Values from experiment

## ZnS (F-43m): Jahn-Teller stabilisation energy of one dilute Cr2+ ion on a Zn site in ZnS: energy gained when its S tetrahedron distorts from Td to tetragonal D2d (positive means lowered), from the optical measurements of Kaminska et al. (1979)
Experimental results
value: 37.2 meV

## GaAs (F-43m, nanostructure): Approximate amount by which the band-gap onset of wurtzite GaAs lies below that of zinc-blende GaAs (1.42 eV) in the same nanowire (positive: wurtzite gap is smaller)
Experimental results
value: 20 meV

## SiC (R3m, 15-layer polytype, 77 K): Ga acceptor ionization energy (level above the valence-band top) in 15R-SiC, for the shallowest of the three cubic-like Si sites; dilute Ga, about 1e18 cm-3; +/-2 meV
Experimental results
value: 305 meV

## InSe (R3m, nanostructure, 1 layer, 100 K): Height of the off-centre valence-band maximum above the valence-band edge at Γ in monolayer InSe (positive means the gap is indirect by this amount; ±20 meV; below 20 meV for three or more layers)
Experimental results
value: 50 meV